Reported measurements

As measured, Cs2WO1.3Cl4.7 (Fm-3m) is found to have a unit cell of a = 10.23 Å.
As measured, Ca3Ge2P4 (P21/c) is found to have a unit cell of a = 7.12 Å, b = 17.46 Å, c = 7.04 Å.
As measured, C12H5F12N5Rh (P-1, 100 K) is found to have a unit cell of 12.6 Å³ per atom.
As measured, BaZnF4 (Cmc21, powder, 10 K) is found to have a unit cell of a = 4.19 Å, b = 14.51 Å, c = 5.83 Å.
As measured, Ti2C1.02N0.98 (Fm-3m) is found to have a unit cell of a = 4.28 Å.
As measured, C16H22Br2I4N2Pb (P21, 173 K) is found to have a unit cell of 14.2 Å³ per atom.
KNaH6PtC4N4O3 (Cc) was studied experimentally, and its unit cell equals 13.2 Å³ per atom.
SmAl3Pb2O8 (Pn-3m) was studied experimentally, and its unit cell equals a = 9.48 Å, 15.2 Å³ per atom.
K5CeCu2N12O24 (Pn-3) was studied experimentally, and its unit cell equals a = 10.64 Å, 13.7 Å³ per atom.
As measured, C3H6ON8 (P21/c, 116 K) is found to have a unit cell of 9.6 Å³ per atom.
As measured, Ca0.9Fe0.1O (Fm-3m) is found to have a unit cell of a = 4.78 Å.
As measured, CaZn2Ge2 (I4/mmm) is found to have a unit cell of a = 4.21 Å, c = 10.85 Å.
Ce2Mn3Cu9As7 (P-6, 173 K) was studied experimentally, and its unit cell equals a = 9.92 Å, c = 3.99 Å.
C40H42 (P-1, 100 K) was studied experimentally, and its unit cell equals a = 6.58 Å, b = 9.22 Å, c = 13.54 Å.
As measured, HoCr2Si2 (I4/mmm) is found to have a unit cell of a = 3.89 Å, c = 10.61 Å, 16.1 Å³ per atom.
As measured, HfCl4 (P2/c) is found to have a unit cell of a = 6.33 Å, b = 7.38 Å, c = 6.2 Å.